Table 9. Band gap of some solids
Material	E_g (eV)
In2FeS3.6Se0.4	1.33
Na6Cd7S10	2.62